What is the band gap of Pb0.4Ca0.3Sr0.3MoO4? It is approximately 3.4 eV.

BMo2 is a metallic conductor, and has no band gap.

HfMo2 has a band gap of 0 eV. It is a metal.

Tb2Mo3Si4 is a metal, with no band gap.

MnO possesses a band gap of 3.6 eV.

With a band gap of 2.0 eV, MnS2 is a semiconductor.